The accepted value for the energy gap of Ti0.995V0.005O2 is around 3.21 eV. V3Ge is a metal ($E_g$ = 0 eV).